PdSb2
Energy gap: 0 eV

Pd2YSn
Energy gap: 0 eV

SrPd2P2
Energy gap: 0 eV

SrPd2As2
Energy gap: 0 eV

PdSi
Energy gap: 0 eV

Pd5B2
Energy gap: 0 eV